Cu2HgSnSe4 has a band gap of around 0.17 eV.

With a band gap of 0.16 eV, Pb0.94Sn0.06Se0.94Te0.06 is a narrow-gap material.

Another example is Pb0.93Sn0.07Te, with a band gap of 0.16 eV.

It takes about 1.92 eV to lift an electron across the band gap of SnS1.74Se0.26.